Table 9. Band gap of some solids
Material	$E_g$ (eV)
Ba₃Sc₂Cu₂S₂O₅	3.27
Er₂S₃	2.58